| Crystal | Eg (eV) |
|---|---|
| MgPtSi | 0 |
| SiAs | 1.45 |
| Tb2Mo3Si4 | 0 |
| Lu2Si2O7 | 7.15 |
| OsSiZr | 0 |
| GdPt3Si | 0 |